CuCo2S4 has a band gap of 0 eV. It is a metal. TiS3 is a semiconductor whose band gap is around 1.07 eV. Cu0.675Ga0.62Ge0.365S2 exhibits a band gap of around 2.24 eV. SrGeOS2 ($E_g$ = 3.9 eV) is a wide-gap material. $E_g$(In8S2.82Te12.18) = 1.12 eV. Take the band gap of RbZnAgS2 to be approximately 2.05 eV. For ZnPS3, the band gap is 3.4 eV. CeErS3 is known to have a band gap of 1.3 eV. The band gap of B2S3 is approximately 3.7 eV. The band gap in Ga4Pb4GeS12 amounts to approximately 2.35 eV.